The gap in BaMg3SiN4 amounts to around 4.0 eV. TiN has no gap: it is a metal. Li3SrMnN3 exhibits a gap of 1.11 eV. Ga0.999Eu0.001N's gap is around 3.39 eV. $E_g$(CuTaN2) = 1.5 eV. What is the gap of Ca2ZnN2? It is around 1.6 eV. Sn3N4 is a semiconductor. Its gap is 1.55 eV. SmHfO2N exhibits a gap of 2.85 eV. RbTaN2's gap is approximately 2.5 eV. It takes about 2.5 eV to lift an electron across the gap of MnGeN2.